Ba3LaNb3O12 is a wide-gap material with a bandgap of approximately 4.07 eV. LaMg2 has no bandgap: it is a metal. LaRhP is metallic, so its bandgap is 0 eV. What is the bandgap of GaLa3? It has none, as it is a metal.